C₁₄H₈S₂ is a wide-gap material whose band gap is approximately 3.25 eV.

The band gap in Mn₂As₄H₃₂S₁₆N₈ amounts to approximately 2.31 eV.

For SiSn₂S₄, the band gap is 2.0 eV.

How wide is the band gap in K₂CdSnS₄? It's approximately 2.2 eV.

ThS is metallic, so its band gap is 0 eV.

The band gap of Al₂S₃ is 4.1 eV.